YN (Eg = 1.5 eV) is a semiconductor.

For CuNi(CN)4, Eg = 2.7 eV.

How wide is the band gap in Hf3N4? It's around 1.8 eV.

With a band gap of around 4.68 eV, Sr2Si5N8 is a wide-gap material.

The valence and conduction bands of BaYSi4N7 are separated by around 4.9 eV.

Another example is MnZn(GeN2)2, with a band gap of approximately 2.6 eV.

Mg2PN3 is a wide-gap material with a band gap of around 5.0 eV.

NpN is a metal (Eg = 0 eV).

The band gap of LaNi2AsN is 0 eV, as it is metallic.

C22H22N2O2S2 is a semiconductor whose band gap is 2.73 eV.